## C2HgN2 (I-42d)
Experimental results
highest zone-centre phonon: 2194 cm⁻¹

## RbMnF3 (Pm-3m, at room temperature, by infrared reflectivity, on a single crystal)
Experimental results
highest zone-centre phonon: 379 cm⁻¹